compound & method & unit cell \\
\hline
LuTl3 (Pm-3m) & experiment & a = 4.653 Å, 25.18 Å³ per atom \\
EuGa4 (I4/mmm, BaAl4-type tetragonal, 4.5 K) & experiment & a = 4.38 Å, c = 10.63 Å \\